Band gap
- CaBi4Ti4O15: 3.36 eV
- Ti2Nb: 0 eV
- V0.3333TiS2: 0 eV
- Sm2Ti2O7: 3.5 eV
- TiCo: 0 eV
- Cu3TiO4: 2.15 eV
- TiOBr: 1.65 eV
- Ti3Bi: 0 eV
- SrLa4Ti4O15: 3.82 eV
- BaTiSe3: 0.2 eV